Table 4. Band gap of some solids
Material	Eg (eV)
CdSiAs2	1.55
Zn5CdSe6	2.43